LiGaTe2's gap is 2.31 eV. RuSb2Te is characterized by a gap of approximately 1.2 eV. The gap of Cd0.908Zn0.092Te is around 1.56 eV. The gap in ZnSe0.5Te0.5 amounts to 2.3 eV.